Ba8Al2IrO14 exhibits a forbidden gap of around 0.7 eV. Ir2Th is a metal, with no forbidden gap. CeIrSi3 has no forbidden gap: it is a metal. For UIr2, the forbidden gap is zero. Take the forbidden gap of IrSb2 to be 0.98 eV. Ir3Y has no forbidden gap: it is a metal. HfIrSi is a metallic conductor, and has no forbidden gap. SrIr2 is a metal, with no forbidden gap. The forbidden gap of LiGa2Ir is 0 eV, as it is metallic. What is the forbidden gap of Ir3Th7? It has none, as it is a metal.